ScGa3 is a metal, with no band gap.

Sr2GaSbO6 is a wide-gap material with a band gap of 3.83 eV.

Y3GaO6 has a band gap of 5.49 eV.

What is the band gap of Ni3Ga? It has none, as it is a metal.

TiGa3 is a metal (E_g = 0 eV).

Chromium gallium carbide is metallic, so its band gap is 0 eV.

CdGa2S2Se2 exhibits a band gap of 2.67 eV.

With a band gap of around 1.63 eV, Ba2GaSe4 is a semiconductor.

For GaInO3, the band gap is 3.3 eV.

Take the band gap of Li2Ga2GeS6 to be 3.51 eV.